Reported measurements

YSb (Fm-3m) | lab-measured | melting point 2580 K
ZnAs2 (P21/c) | lab-measured | melting point 1040 K
Hf5Sn3 (P63/mcm) | lab-measured | melting point 2170 K
CsPbI3 (Pm-3m, powder) | lab-measured | melting point 758 K
ZnSe (P63mc) | lab-measured | melting point 1790 K
Rb3LaI6 (Fm-3m) | lab-measured | melting point 856 K
Na2S5 (Pnma) | lab-measured | melting point 543 K
LuCl3 (C2/m) | lab-measured | melting point 1200 K
RbF (Fm-3m) | lab-measured | melting point 1070 K
LiNH2 (I-4) | lab-measured | melting point 647 K
TlBiP2Se6 (P21/c, powder) | lab-measured | melting point 817 K
GdTl (Pm-3m) | lab-measured | melting point 1540 K
Ce2O3 (Im-3m) | lab-measured | melting point 2510 K
NpO2 (Fm-3m) | lab-measured | melting point 3070 K
EuB2O4 (Pbcn) | lab-measured | melting point 1270 K
Na2Si2O5 (Pbcn) | lab-measured | melting point 1150 K